Laboratory data

| compound | unit cell, experimental |
|---|---|
| CuH7C5SeIN2 (P21/c, 298 K) | 12.27 Å³ per atom |
| C11H14NO2 (P1, 296 K) | 9.35 Å³ per atom |